How wide is the band gap in Cs3Bi0.4Sb1.6Br9? It's about 2.47 eV. Hg₃Se₂Br₂ has a 2.22 eV band gap. The conduction band of cesium silver antimony bromide lies 1.64 eV above its valence band. With a band gap of 2.66 eV, GdBrH₂ is a semiconductor. The band gap in CsSnIBr₂ amounts to 1.65 eV. Cuprous aluminum tetrabromide (CuAlBr₄) is a wide-gap material. Its band gap is around 4.39 eV. Consider cesium europium bromide, which has a band gap of about 2.9 eV. The band gap is 2.47 eV in CsPbBr2.1Cl0.9, against 1.9 eV in CsSn0.66Ge0.34Br3. Mercury dibromide (HgBr₂) has a 3.6 eV band gap.